For MnC2(SN)2, the band gap is around 4.2 eV. What is the band gap of LaOMnAs? It is about 1.07 eV. For MnSe, Eg = 2.5 eV. The accepted value for the band gap of LaMnPO is 1.0 eV. It takes 0.45 eV to lift an electron across the band gap of Mn2O3. The valence and conduction bands of Mn15Si26 are separated by 0.7 eV.